Sr4V2(Se2O7)3 is a semiconductor with a forbidden gap of 2.66 eV.

The valence and conduction bands of HgGa2Se4 are separated by approximately 1.95 eV.